compound, source, Néel temperature [K]
"TlFeS2 (C2/m, by magnetic susceptibility, on a single crystal)", measured, 196
"LiV(GeO3)2 (P21/c, by nuclear magnetic resonance, on a single crystal)", measured, 24.4
"Cu2Ge2Pr (I4/mmm, from the specific heat)", measured, 15
"B4NdRh4 (P42/nmc, roughly, of the Nd moments, by neutron diffraction, for Nd)", measured, 1.5